Experimental results

InTe (I4/mcm, powder): Slope da/dx of the tetragonal lattice constant a with Ga fraction x in In1-xGaxTe, from a linear fit over x = 0 to 0.4 (intercept 8.4320 A); negative means a shrinks as Ga replaces In | experimental | value -0.084 A per unit x